Band gap
- Ge0.825Sn0.175: 0.38 eV
- Cs2ZnGe3Se8: 2.31 eV
- Ba2Cr4GeSe10: 0.64 eV
- BaGe7P12: 1.6 eV
- Li2BaGeSe4: 2.4 eV
- Ba3GeS5: 3.0 eV